For Ba₃Sc₂Ag₂Se₂O₅, the gap is 2.58 eV.

Another example is Cu2CdGeS0.8Se3.2, with a gap of 1.45 eV.

SnMo₆Se₈ is a metal (Eg = 0 eV).

K₂Zn₃Se₄ is a semiconductor. Its gap is 3.0 eV.

Copper diselenide is metallic, so its gap is 0 eV.

What is the gap of Zn0.92Cd0.08Se? It is 2.61 eV.

The conduction band of manganese selenide lies about 2.5 eV above its valence band.

Consider arsenic selenide, which has a gap of 2.1 eV.

PbMo₆Se₈ is a metal (Eg = 0 eV).

LaFS0.11Se0.89 is a semiconductor whose gap is about 2.23 eV.